For Cs3Sb1.48Bi0.52Cl9, $E_g$ = 2.83 eV.

Consider BeO, which has a gap of around 10.6 eV.

Nb₃Be has a gap of 0 eV. It is a metal.

Be₂SiO₄ is an insulator. Its gap is approximately 8.5 eV.

How wide is the gap in BeTe? It's around 2.8 eV.

Be₂₂Tc is metallic, so its gap is 0 eV.